Reported measurements

formula, source, value [at.% Bi]
"Sb2Au (Pa-3, 503 K): Approximate greatest amount of Bi that dissolves in cubic AuSb2, with the Bi atoms replacing Sb, from the Au-Sb-Bi isothermal section at 230 °C", measured, 10.5